Laboratory data

## Be2SiO4 (R-3)
Experimental results
elastic constant C14: 0.1 GPa

## Bi (R-3m, 295 K)
Experimental results
elastic constant C14: 7.2 GPa

## GaAsO4 (P3121)
Experimental results
elastic constant C14: 1.7 GPa